Experimental results

## Mn3SnN (Pm-3m, 295 K)
Experimental results
unit cell: a = 4.059 Å

## Ca2PbO4 (Pbam)
Experimental results
unit cell: a = 5.836 Å, b = 9.745 Å, c = 3.381 Å

## NaAg2 (Fd-3m)
Experimental results
unit cell: a = 7.95 Å

## Sr2MgMoO6 (P-1)
Experimental results
unit cell: 12.27 Å³ per atom

## Li7NiN4 (P-43n)
Experimental results
unit cell: a = 9.571 Å, 9.13 Å³ per atom

## LiCd2HSe2O7 (P21/c)
Experimental results
unit cell: 13.23 Å³ per atom

## NbSnNi2 (Fm-3m)
Experimental results
unit cell: a = 6.179 Å

## MgWO4 (P2/c)
Experimental results
unit cell: 10.98 Å³ per atom

## Ba8V7O22 (R-3m)
Experimental results
unit cell: a = 5.784 Å, c = 57.074 Å, 14.90 Å³ per atom

## C8H8Br4 (P21/c, 173 K)
Experimental results
unit cell: a = 6.603 Å

## RbLiMo3O10 (Pnma, 296 K)
Experimental results
unit cell: a = 8.532 Å, b = 7.552 Å, c = 13.582 Å, 14.59 Å³ per atom

## Na3Li3Cr2F12 (Ia-3d)
Experimental results
unit cell: a = 12.328 Å, 11.71 Å³ per atom

## KAgF3 (Pnma, 293 K)
Experimental results
unit cell: a = 6.269 Å, b = 8.302 Å, c = 6.184 Å, 16.09 Å³ per atom

## CaMgC2O6 (R-3)
Experimental results
unit cell: a = 4.806 Å, c = 16.006 Å, 10.67 Å³ per atom

## BaYMn2O5 (P4/nmm, powder)
Experimental results
unit cell: a = 5.55 Å, c = 7.655 Å

## Li2MgPb (Fm-3m)
Experimental results
unit cell: a = 6.781 Å, 19.49 Å³ per atom

## Ag3CuS2 (I41/amd, powder, room-temperature tetragonal)
Experimental results
unit cell: c = 11.769 Å

## Tl2Mn2O7 (Fd-3m, 296 K)
Experimental results
unit cell: a = 9.892 Å

## Co0.5Zn0.5Fe2O4 (Fd-3m, 295 K)
Experimental results
unit cell: a = 8.405 Å

## CuBiSeO (P4/nmm, powder, 293 K)
Experimental results
unit cell: a = 3.93 Å, c = 8.932 Å

## C8HBrF5N2 (P-1, 100 K)
Experimental results
unit cell: 12.45 Å³ per atom

## SmFe2Al10 (Cmcm)
Experimental results
unit cell: b = 10.186 Å

## ZnCu2SnSe4 (I-42m)
Experimental results
unit cell: a = 5.688 Å, c = 11.338 Å, 22.93 Å³ per atom

## C10H2F4O2S (P-1, 120 K)
Experimental results
unit cell: c = 11.243 Å

## Rb2Cr5F17 (Cmcm)
Experimental results
unit cell: a = 7.418 Å, b = 25.67 Å, c = 14.624 Å, 14.50 Å³ per atom

## LiH2PO4 (P21/c, monoclinic polymorph, P21/n setting, 293 K)
Experimental results
unit cell: a = 5.4 Å, b = 15.927 Å, c = 7.562 Å

## Sc0.09Ti2.91O5 (C2/m, doped, beta, monoclinic, 300 K)
Experimental results
unit cell: b = 3.806 Å

## C6H4F2IN (P-1, 106 K)
Experimental results
unit cell: 12.79 Å³ per atom

## CdI2 (P-3m1)
Experimental results
unit cell: a = 4.24 Å, c = 54.68 Å, 35.47 Å³ per atom

## C9H9NO4 (P-1, 100 K)
Experimental results
unit cell: 9.14 Å³ per atom

## C3H6N5Cl (P-1, 293 K)
Experimental results
unit cell: 10.36 Å³ per atom

## MnH4C2O6 (C2/c, 296 K)
Experimental results
unit cell: 9.99 Å³ per atom